Band gap
- Pb₃Nb₄O₁₃: 2.95 eV
- lead(II) bromide (PbBr₂): 4.23 eV
- Pb₉Sb₈S₂₁: 1.5 eV
- PbTe0.5Se0.35S0.15: 0.33 eV
- CsPbCO₃F: 4.15 eV
- PbTe0.6Se0.35S0.05: 0.31 eV
- Bi₂Pb: 0 eV
- Au₂Pb: 0 eV
- PbSnS₂: 1.05 eV
- LuPd₃: 0 eV